ZnCN2 (E_g = 4.32 eV) is a wide-gap material.

With a bandgap of 2.1 eV, SrTaO2N is a semiconductor.